Table 6. Band gap of some solids
Material	E_g (eV)
Bi4O5I2	2.18
lutetium monosilicate	6.6